Experimental results

- Cs3Cu5O4 (P21/c): unit cell (measured) 23.04 Å³ per atom
- Ca5P8 (C2/m): unit cell (measured) a = 6.899 Å, b = 11.883 Å